GdRh3B is metallic, so its energy gap is 0 eV. Sr3B6Rh8 is a metallic conductor, and has no energy gap. ScRh2 is a metal (Eg = 0 eV). Eg(RhSe3) = 0.7 eV.